- Ni (Fm-3m, polycrystal): W content at which the saturation magnetization and ferromagnetic Curie temperature of Ni, both falling linearly with added W, extrapolate to zero: value (measured) 9.5 at.% W
- SiMo3 (Pm-3n): Approximate critical tungsten content (about 10 atom %) above which A15 Mo3Si with W substituted for Mo was found by experiment to be no longer stable; adding W destabilises the phase. The source does not say whether the percentage is of all atoms or of the metal sites: value (measured) 10 at.% W